- GdFe2 (Fd-3m): unit cell (experimental) a = 7.4 Å